Laboratory data

## NbCr2 (Fd-3m, polycrystal): Greatest Ni content, as a share of all atoms, at which NbCr2 keeps its cubic C15 structure at 1100 °C (single-phase at Ni6Cr60Nb34, so Ni replaces Cr rather than Nb); more Ni brings in the hexagonal C14 form
Measured results
value: 6 at.% Ni

## TiAl (P4/mmm, polycrystal, 1273 K): Solubility limit of Ni in Ti-deficient (Al-rich) gamma-TiAl at 1000 C, in at.% of all atoms: the Ni content of the gamma phase (44.1 Ti, 55.3 Al, 0.7 Ni) in equilibrium with the Laves phase Al3NiTi2. The sublattice that Ni occupies was not measured
Measured results
value: 0.7 at.% Ni